Values from experiment

composition	Sommerfeld coefficient (experimental) [mJ/(mol K²)]
CeCrGe3 (P63/mmc, at a low temperature, from the heat capacity, on a polycrystal)	130
YbAgCu4 (F-43m, from 0.45 to 16 K, from the heat capacity, on a polycrystal)	245
ThN (Fm-3m)	3.1
LaIn3 (Pm-3m)	6.3
Bi2Ir2O7 (Fd-3m, in zero field, from 0.05 to 4 K, from the heat capacity, on a single crystal)	16
Ni2SnU2 (P4/mbm, from 7 to 17 K, from the heat capacity, on a single crystal)	187
Ti3SiC2 (P63/mmc, from 2 to 10 K, by low-temperature calorimetry)	5.2
KOs2O6 (Fd-3m, by heat-relaxation calorimetry, on a single crystal)	70
La2Rh3Ge5 (Ibam, roughly, by relaxation calorimetry, on a polycrystal)	20
MgB2 (P6/mmm, extrapolated to the upper critical field of 16 T, from the specific heat, on a powder)	2.6
La3Ni2B2N3 (I4/mmm, roughly, with some nitrogen vacancies, from the low-temperature heat capacity, on a polycrystal)	26
UPt3 (P63/mmc, from the heat capacity)	420
LaCuSb2 (P4/nmm, by relaxation calorimetry, on a single crystal)	4.7
AlPt (P213, roughly, at low temperatures, from the heat capacity, on a single crystal)	0.86
LuCoC2 (Amm2, from 1.7 to 7.7 K, from the heat capacity, on a single crystal)	5.9
YCo2 (Fd-3m)	36